AgIn₅S₈'s gap is 1.8 eV.

Nb₂CS₂ is a metallic conductor, and has no gap.

It takes 3.88 eV to lift an electron across the gap of Li₆PS₅Cl.

How wide is the gap in BaCu₂S₂? It's 2.3 eV.

Consider AgAsS₂, which has a gap of 2.08 eV.

Take the gap of MoWS₄ to be 1.4 eV.